Na2Cr3As3 has a band gap of 0 eV. It is a metal.

For Cr5Si3, the band gap is zero.

Cr2O3 is characterized by a band gap of 3.4 eV.

Mn2CoGa is a metal, with no band gap.

BaCo2As2 is a metal ($E_g$ = 0 eV).

CoP3 exhibits a band gap of approximately 0.43 eV.

Pd0.5Co0.5 is metallic, so its band gap is 0 eV.

Take the band gap of CoP2 to be approximately 0.34 eV.

What is the band gap of CoGeTe? It is 0.6 eV.

Co2B is a metal ($E_g$ = 0 eV).